The bandgap is 4.18 eV for SrNb₂O₆, 0 eV for NbO, 4.0 eV for LiNbO₃, 3.9 eV for Sr₂Nb₂O₇, 2.08 eV for FeNb₂O₆ and 0 eV for Nb₂P₅.